The band gap in Sr2YTaO6 amounts to around 4.7 eV.

For CuY3GeS7, the band gap is 2.12 eV.

YB2 is a metal (Eg = 0 eV).

YOs3B2 is a metal (Eg = 0 eV).

Going from YSeBO2 to Cs2NaY0.997Ce0.003Br6, the band gap rises from 3.45 eV to 6.16 eV.